Reported measurements

composition	unit cell (lab-measured)
K2PdBr2.31Cl1.69 (P4/mmm, 290 K)	a = 7.26 Å, c = 4.227 Å